Rb2Au2Cd2S4 has a wider band gap (2.81 eV) than RbTaN2 (2.5 eV). With a band gap of 10.9 eV, RbCaF3 is an insulator. RbWTaO6 has a band gap of around 3.8 eV. Rb2HC3N3O3 has a 4.96 eV band gap. Another example is RbSn2Br5, with a band gap of 3.08 eV.